formula, source, value [eV/GPa]
"P (P2/c, film, monoclinic (Hittorf), 300 K): linear shift of PL peak at low pressure", measured, -0.124
"Sb2S3 (Pnma): Decrease of the optical band gap per GPa of hydrostatic pressure (not uniaxial stress), averaged from ambient (1.73 eV) to about 15 GPa (0.68 eV) across kinks near 4 and 11 GPa; positive means the gap narrows on compression", measured, 0.07
KI (Fm-3m): Pressure coefficient of the 1s exciton energy of rock-salt KI under hydrostatic pressure (positive: the exciton moves to higher energy on compression), measured, 0.16
"CdSnAs2 (I-42d, 300 K): Change, per GPa of hydrostatic compression at 300 K, in the energy of the deep resonant donor level (assigned to the As vacancy) measured upward from the conduction-band edge. The level lies 0.3 eV above the edge at zero pressure, and the negative sign means that the edge rises toward it", measured, -0.11